The bandgap in CsAgCdS2 amounts to around 2.42 eV.

Another example is Cs2Sn0.25Ti0.75Br6, with a bandgap of approximately 1.81 eV.

$E_g$(Cs2Cd3Te4) = 2.45 eV.

For Cs2NaVCl6, $E_g$ = 2.64 eV.

What is the bandgap of Cs2O? It is 2.0 eV.

Take the bandgap of CsNiI3 to be about 1.47 eV.